NbS2Cl2 is known to have a band gap of 1.89 eV.

The band gap of TlMo6S8 is 0 eV, as it is metallic.

Tl3NbS4 is a semiconductor with a band gap of approximately 2.58 eV.

Tl3VS4 is known to have a band gap of 1.8 eV.

Consider S, which has a band gap of 2.6 eV.

PrMo6S8 is a metal, with no band gap.

CuRh2S4 is a metal, with no band gap.

The band gap is 2.63 eV in AgHgPS4, against 2.07 eV in RbSnAsS5.

For Ba4Ge3S9Cl2, Eg = 2.91 eV.